Q: What band gap has been measured for BiOCl (P4/nmm, experimental value quoted from Springer Materials)?
A: 3.46 eV.

Task: give the experimental result for Se (P3121, film, trigonal, UV-vis absorption).
Answer: band gap 1.95 eV

Task: give the experimental result for Ti0.95Bi0.05O2 (I41/amd, diffuse reflectance edge).
Answer: band gap 2.61 eV

Q: What band gap has been measured for BaZrS0.79Se2.21 (Pnma, orthorhombic distorted perovskite, photoconductivity spectroscopy)?
A: 1.5 eV.

Task: give the experimental result for ZnS0.11Se0.89 (F-43m, optical transmittance).
Answer: band gap 2.61 eV

Q: What band gap has been measured for InN (F-43m, film, spectroscopic ellipsometry)?
A: 0.6 eV.

Task: give the experimental result for GeAs (C2/m, monoclinic layered, scanning tunnelling spectroscopy, 77 K).
Answer: band gap 0.8 eV

Q: What band gap has been measured for BiPO4 (P21/m, powder, diffuse reflectance)?
A: 4.54 eV.